Experimental results

compound, source, value [K]
"ZrB2 (P6/mmm, polycrystal): Superconducting transition temperature with 1% of the Zr replaced by V (Zr0.99V0.01B2); undoped ZrB2 does not superconduct", measured, 6.4
"MnGaCo2 (Fm-3m, polycrystal): Temperature of the L21 to B2 order-disorder transition (Mn and Ga mix on heating) in Co2MnGa with half of the Co replaced by Ni (NiCoMnGa)", measured, 1151
"VPO4 (Cmcm, powder): Temperature (uncertainty 0.5 K) of the change between two antiferromagnetic orders of the V spins: commensurate below it, with propagation vector (1/2 0 0) and spins antiparallel within and between the chains along c, and incommensurate above it up to the Néel point", measured, 10.3
"FeCo (Pm-3m, polycrystal): Ferromagnetic Curie temperature of B2 (CsCl-type) FeCo with half of the Fe atoms replaced by Al (CoFe0.5Al0.5, or B2-ordered Co2FeAl; 25 at.% Al); the temperature itself, not a shift", measured, 1218
"FeCuO2 (P63/mmc, powder): Temperature of the second (lower) magnetic transition of hexagonal 2H CuFeO2, below its antiferromagnetic-like ordering at 16 K, from magnetic susceptibility; the lower of two values that depend on the measurement protocol (the other is 13.5 K)", measured, 10
"FeGe (P213, film, 70 nm): Helimagnetic ordering temperature of a 70 nm FeGe(111) film on Si(111) under slight biaxial tension in the (111) plane, not the (001) plane, with its out-of-plane spacing about 0.2% smaller than in the bulk; it is the same as in unstrained bulk within the 2 K error", measured, 280
"Ca(FeAs)2 (I4/mmm): Antiferromagnetic (spin-density-wave) ordering temperature of CaFe2As2 with nominally 7.5% (about 5% by EDX) of the Fe replaced by Co, down from 166 K undoped; the structural transition lies separately at 109 K", measured, 89
"ZrO2 (P21/c, polycrystal): Start temperature on heating (As) of the monoclinic-to-tetragonal martensitic transformation in ZrO2 with 2% of Zr replaced by Gd (2 mol% GdO1.5); it falls as Gd is added", measured, 1075
"Ni (Fm-3m, polycrystal): Ferromagnetic Curie temperature of Ni with 11.1 at.% Cr, lowered from 627 K in pure Ni", measured, 20
GeRu (P213): Magnetic ordering temperature (ferromagnetic or helimagnetic order) of RuGe with 4.6% of the Ru replaced by Co; undoped RuGe is diamagnetic and does not order, measured, 8.5
"LaCoO3 (R-3c, powder): Approximate temperature below which the rhombohedral R-3c structure turns orthorhombic (Pnma), with half the Co replaced by Fe; the two phases coexist around it", measured, 200
"Cr2CuSe4 (Fd-3m, powder): Ferromagnetic Curie temperature of CuCr1.7Ti0.3Se4 (15% of Cr replaced by Ti), lowered from the roughly 430 K quoted for undoped CuCr2Se4", measured, 332
"Fe2O3 (R-3c): Approximate Néel temperature of hematite, below which the Fe spins order antiferromagnetically (slightly canted and in the basal plane down to the Morin transition)", measured, 948
EuO (Fm-3m): Ferromagnetic Curie temperature of Eu1-xBaxO with x = 0.156 of the Eu replaced by Ba (pure EuO: 69 K), measured, 53.5
"V2CoO4 (Fd-3m): Ferrimagnetic ordering temperature of Co1.21V1.79O4, which is CoV2O4 with 0.21 Co-on-V antisites per formula unit (about 150 K is quoted for nominal CoV2O4)", measured, 165
"SrTiO3 (Pm-3m): Antiferrodistortive (octahedral tilt) ordering temperature, cubic to tetragonal on cooling, with 1.5% of the Sr replaced by Ca; it rises with Ca content", measured, 165
"BaTiO3 (R3m, polycrystal): Temperature at which the ferroelectric rhombohedral (R3m) phase changes to the ferroelectric orthorhombic phase when 10% of the Ba is replaced by Ca (Ba0.9Ca0.1TiO3); this is the transition temperature itself, not a shift, and it falls as Ca is added", measured, 148
"SbSI (Pnma): Ferroelectric Curie temperature of crystalline SbSI, a first-order transition from paraelectric Pnma to polar Pna21 on cooling", measured, 295
"Ga2FeS4 (P-3m1, in the basal plane): Curie-Weiss temperature of FeGa2S4 with the field in the Fe planes, fitted over 200-350 K; negative means that the net Fe-Fe exchange is antiferromagnetic, so parallel spins are unfavourable", measured, -151
"Re2NiO8 (P-3, powder): Ferromagnetic ordering temperature of Ni(ReO4)2, from the peak in the temperature derivative of the magnetic susceptibility at 1000 Oe", measured, 12.7
"TiAu (Pmma, polycrystal): Antiferromagnetic Néel temperature under 0.71 GPa of nearly hydrostatic pressure (32.7 K at ambient pressure)", measured, 33.1
"CeTe2 (P4/nmm): Antiferromagnetic ordering temperature, taken as the zero-field specific-heat peak, of CeTe2 with 7.5% of its Te sites vacant (CeTe1.85); the temperature itself, not a shift", measured, 4.3
"Eu(PPd)2 (I4/mmm): Antiferromagnetic ordering temperature of the Eu moments in EuPd2P2 with no P replaced by As (x = 0), the highest of four zero-field transitions", measured, 18.2
"MnSe (F-43m, film): Magnetic ordering temperature of zinc-blende MnSe layers strained by ZnTe in ZnTe/MnSe superlattices: below it the Mn spins form an incommensurate helical antiferromagnetic (helimagnetic) phase", measured, 70